Reported measurements

Task: give the experimental result for CaCO3 (P1).
Answer: unit cell 12.36 Å³ per atom

Task: give the experimental result for C18H20N2NiO4 (P-1, 293 K).
Answer: unit cell 9.30 Å³ per atom

Task: give the experimental result for H5C4N3O2 (P21, 296 K).
Answer: unit cell 9.19 Å³ per atom

Q: What unit cell has been measured for ErBPd3 (Pm-3m)?
A: a = 4.121 Å, 14.00 Å³ per atom.